The bandgap is 5.27 eV for Ge(SeO3)2, 0 eV for Ge5La, 2.5 eV for Ag2ZnGeS4, 0.7 eV for germanium monotelluride (GeTe), 1.07 eV for Cs2ZnGe3Te8, 1.9 eV for SrCdGeSe4, 1.74 eV for Cu2EuGeSe4, 2.6 eV for Na2GeSe3, 0.9 eV for CuGe2P3 and 2.53 eV for Na4MgGe2Se6.